The band gap of neodymium monoselenide is 0 eV, as it is metallic. Dineodymium trisulfide (Nd2S3) has a band gap of about 2.65 eV. CsNdTa2O7 is a wide-gap material whose band gap is around 4.4 eV. Neodymium hafnium oxide is known to have a band gap of 5.0 eV. The valence and conduction bands of Li2Nd2Ti3O10 are separated by about 3.65 eV. For neodymium oxide (Nd2O3), the band gap is around 4.6 eV.